What is the band gap of YbNbO4? It is around 4.9 eV. Sr2FeNbO6 is characterized by a band gap of 2.06 eV. What is the band gap of NbRh? It has none, as it is a metal. What is the band gap of K7NbAs4? It is approximately 1.8 eV.